## SrCu2O3 (Cmmm): Exponential decay length, along the ladder leg, of the staggered Cu spin polarisation induced around each Ni impurity in a magnetic field above the Neel temperature, with 2% of Cu replaced by Ni (the same as for 2% Zn)
Experimental results
value: 4.5 Cu-Cu spacings along the leg